PrTi2Al20 is metallic, so its band gap is 0 eV.

Consider silver aluminum ditelluride, which has a band gap of about 2.27 eV.

Mn2Al3 has a band gap of 0 eV. It is a metal.

For BaAl2B2O7, Eg = 6.19 eV.

AlGe2 is metallic, so its band gap is 0 eV.

Ce3Al11 is a metallic conductor, and has no band gap.

The band gap in La5Ti2AgS5O7 amounts to about 2.2 eV.

The valence and conduction bands of AgTlS2 are separated by around 1.1 eV.

What is the band gap of Ag0.25Zn0.75? It has none, as it is a metal.

How wide is the band gap in AgSbO3 (ilmenite)? It's about 2.4 eV.